{"formula": "SiC (P63mc, 4-layer polytype, along c)", "source": "experimental", "electronic permittivity": 6.78}